Ir₄Si₁₀Y₅ has no band gap: it is a metal.

The band gap of CdSiAs₂ is around 1.55 eV.

Ce₅Si₃ has no band gap: it is a metal.

For Mo₅Si₃, the band gap is zero.

What is the band gap of IrSiZr? It has none, as it is a metal.

MgSiAs₂ is known to have a band gap of approximately 1.83 eV.